Reported measurements

[experimental] Ba8Ga16Sn30 (I-43m, type-VIII clathrate): unit cell = a = 11.586 Å